| Material | Bandgap (eV) |
|---|---|
| K2EuSiSe5 | 2.0 |
| silicon monophosphide (SiP) | 1.71 |
| BaGa2SiSe6 | 2.88 |
| Si0.096Ge0.882Sn0.022 | 0.74 |
| Ce4Si3S12 | 2.38 |
| CoNb4Si | 0 |
| Ce6Si4S17 | 2.56 |
| LaPtSi | 0 |
| TaGeSi | 0 |
| GdCo9Si4 | 0 |